Some typical values of the band-gap energy are 0.75 eV for Mg2Ge0.6Si0.4, 0 eV for TaGe2, 1.99 eV for CsTaGeS5, 0.6 eV for HfGeTe4, 0.4 eV for Hg2GeTe4, 1.86 eV for Cu1.96Zn0.99Ge0.28Si0.74Se4, 1.7 eV for Tl2GeSe3, 1.68 eV for Ag2PbGeS4, 1.94 eV for Cu2ZnSn0.5Ge0.5S4 and 0 eV for MnAlGe.